The band gap is 3.7 eV for cobalt iodate (Co(IO3)2) and 1.32 eV for bismuth selenoiodide.